Fe2TiO4 exhibits a band gap of 2.12 eV.

CsIO3 exhibits a band gap of 4.2 eV.

The band gap of Sr2Sb2O7 is 4.0 eV.

The band gap of Ba2Ca(BO2)6 is around 6.97 eV.

The conduction band of SrCu2O2 lies 3.3 eV above its valence band.

It takes approximately 4.3 eV to lift an electron across the band gap of PbSeO4.

Sr2MoO4 is a metal, with no band gap.

E_g(ErMnO3) = 1.6 eV.

How wide is the band gap in NiCr2O4? It's approximately 1.8 eV.

V2PO5 is a narrow-gap material. Its band gap is 0.48 eV.